The bandgap is 0.15 eV for HoNiSb, 0 eV for La3Ni4Si4, 0 eV for LaNi2AsN, 0 eV for NiPtSi, 0 eV for NbNi2Al and 3.76 eV for Sn0.97Ni0.03O2.